Ba2Mo15Se19 is a metallic conductor, and has no forbidden gap.

What is the forbidden gap of (TaSe4)2I? It is approximately 0.26 eV.

What is the forbidden gap of Pd17Se15? It has none, as it is a metal.

What is the forbidden gap of ZnAl2Se4? It is 3.5 eV.